composition, source, unit cell
LiMn2O4 (Fd-3m), measured, "a = 8.241 Å, 9.99 Å³ per atom"
"La2CoPtO6 (P21/c, powder, monoclinic double perovskite, P21/n setting, 12 K)", measured, "a = 5.571 Å, b = 5.672 Å, c = 7.888 Å"
NaMnCl3 (R-3), measured, "a = 6.591 Å, c = 18.627 Å, 23.36 Å³ per atom"
"K3TbP2O8 (P21/m, 293 K)", measured, 14.01 Å³ per atom
"C12H16I3KMnO15 (P1, 296 K)", measured, 12.11 Å³ per atom
"ZnCrFeO4 (Fd-3m, 295 K)", measured, a = 8.382 Å
"Ho2CdS4 (Fd-3m, powder)", measured, a = 11.158 Å
BaBAsO5 (P31), measured, "a = 7.267 Å, c = 7.106 Å, 13.54 Å³ per atom"
La2Al2I (P63/mmc), measured, "a = 4.372 Å, c = 17.605 Å, 29.14 Å³ per atom"
PrN (Fm-3m), measured, "a = 5.15 Å, 17.07 Å³ per atom"
"MnAl2O4 (Fd-3m, powder, cubic normal spinel, 300 K)", measured, a = 8.21 Å
"BiVO4 (C2/c, monoclinic scheelite, C2/c setting)", measured, "a = 7.258 Å, b = 11.706 Å, c = 5.084 Å"
Al2Si2H4O9 (Cc), measured, 9.68 Å³ per atom
"TlCu4Se3 (P4/mmm, powder, 300 K)", measured, c = 9.837 Å
"Mg(SbO2)2 (P42/mbc, powder, 300 K)", measured, "a = 8.46 Å, c = 5.921 Å"
CsZr6BI14 (Cmce), measured, "a = 15.939 Å, b = 14.263 Å, c = 12.974 Å, 33.52 Å³ per atom"